Measured properties

BaSnO3 (Pm-3m, film, optical transmission) was studied experimentally, and its smallest direct gap equals 3.49 eV.
Ga2Te5 (I4/m, film, optical absorption corrected for scattering) was studied experimentally, and its smallest direct gap equals 1.36 eV.
Fe0.4Ni0.6O (Fm-3m, film, UV-vis transmittance) was studied experimentally, and its smallest direct gap equals 3.14 eV.
AgBi(PSe3)2 (R-3, at 20 K, by thermoreflectance, on a thin flake) was studied experimentally, and its smallest direct gap equals 1.67 eV.
MoO3 (Pnma, nanostructure, orthorhombic alpha-MoO3, diffuse reflectance spectroscopy) was studied experimentally, and its smallest direct gap equals 3.2 eV.
CuBi(WO4)2 (P1, powder, optical absorption) was studied experimentally, and its smallest direct gap equals 1.95 eV.
As measured, HfSe2 (P-3m1, 1T, reflectivity) is found to have a smallest direct gap of 2.02 eV.
As measured, EuNdCuSe3 (Pnma, diffuse reflectance) is found to have a smallest direct gap of 1.92 eV.
Sb2Se3 (Pnma, film, orthorhombic, optical absorption, 300 K) was studied experimentally, and its smallest direct gap equals 1.28 eV.
As measured, Ge0.36Sn0.64S (Pnma, nanostructure, diffuse reflectance) is found to have a smallest direct gap of 1.32 eV.
TlInS2 (C2/c, monoclinic layered, optical measurements, 300 K) was studied experimentally, and its smallest direct gap equals 2.28 eV.
SrGeO3 (Pm-3m, cubic perovskite) was studied experimentally, and its smallest direct gap equals 3.5 eV.
NaSnAs (P63mc, powder, diffuse reflectance) was studied experimentally, and its smallest direct gap equals 0.76 eV.
Sr3Ir2O7 (I4/mmm, optical conductivity from ab-plane reflectivity, 10 K) was studied experimentally, and its smallest direct gap equals 0.3 eV.
Cu4O3 (I41/amd, film, tetragonal paramelaconite, UV-vis transmittance and reflectance) was studied experimentally, and its smallest direct gap equals 1.65 eV.
As measured, BaZrN2 (P4/nmm, diffuse reflectance, 298 K) is found to have a smallest direct gap of 1.99 eV.
Nb0.78Ta0.22CuO3 (C2/m, UV-Vis diffuse reflectance) was studied experimentally, and its smallest direct gap equals 2.14 eV.
As measured, Hg3Te2Cl2 (I213, absorption edge, 295 K) is found to have a smallest direct gap of 2.82 eV.
As measured, BiSBr (Pnma, nanostructure, diffuse reflectance) is found to have a smallest direct gap of 1.97 eV.
As measured, TeO2 (P41212, powder, alpha-TeO2 (paratellurite), diffuse reflectance spectroscopy) is found to have a smallest direct gap of 3.79 eV.
Al0.36Ga1.64O3 (R-3c, rhombohedral corundum alpha phase, Mueller matrix spectroscopic ellipsometry, in the basal plane, 300 K) was studied experimentally, and its smallest direct gap equals 5.86 eV.
SrTiO3 (Pm-3m, film, optical transmission) was studied experimentally, and its smallest direct gap equals 3.65 eV.
LaWN3 (R3c, powder) was studied experimentally, and its smallest direct gap equals 2.2 eV.
As measured, NdGaO3 (Pnma, generalized ellipsometry) is found to have a smallest direct gap of 6.29 eV.
TlSe (I4/mcm, polarised optical measurement, in the basal plane) was studied experimentally, and its smallest direct gap equals 0.99 eV.
MoRe0.001Se1.999 (P63/mmc, optical absorption) was studied experimentally, and its smallest direct gap equals 1.43 eV.
As measured, Si0.084Ge0.891Sn0.025 (Fd-3m, diamond-type random alloy, photoreflectance, 300 K) is found to have a smallest direct gap of 0.95 eV.
W0.995Nb0.005Se2 (P63/mmc, piezoreflectance, 300 K) was studied experimentally, and its smallest direct gap equals 1.63 eV.
As measured, Eu3Ag2Sn2Se8 (I-43d, powder, diffuse reflectance, 300 K) is found to have a smallest direct gap of 2.1 eV.
As measured, Fe0.261Ni0.739O (Fm-3m, film, UV-vis transmittance) is found to have a smallest direct gap of 3.35 eV.
Ge0.94Sn0.06 (Fd-3m, film, photovoltage spectroscopy, 82 K) was studied experimentally, and its smallest direct gap equals 0.61 eV.
Cu0.8Ag0.2In5S8 (Fd-3m, photoresponse edge of a surface barrier, 300 K) was studied experimentally, and its smallest direct gap equals 1.68 eV.